MnAl₃ is a metallic conductor, and has no band gap. E_g(Sr₃AlSb₃) = 0.7 eV. CuAlBr₃Cl has a band gap of 4.39 eV. How wide is the band gap in Al1.04In0.96P2? It's around 2.3 eV. Ca₄Al₂O₆Fe₂As₂ is a metal (E_g = 0 eV). With a band gap of 2.61 eV, Cu1.1Al0.9Se1.9 is a semiconductor.